Rb₂CuCl₂Br₂
Energy gap: 1.88 eV

NaHfCuSe₃
Energy gap: 1.3 eV

CuGaSSe
Energy gap: 2.08 eV

copper(I) tetrabromoaluminate
Energy gap: 4.39 eV